Cs2NaLa0.995Ce0.005Br6 is an insulator with a bandgap of 5.95 eV.

Eg(CsAu) = 2.5 eV.

For Cs2HgSn3S8, Eg = 2.72 eV.

CsPbCO3F has a bandgap of around 4.15 eV.

How wide is the bandgap in Cs2ZnGe3Se8? It's 2.31 eV.

Cs2SnI5.28Cl0.72 is characterized by a bandgap of 1.38 eV.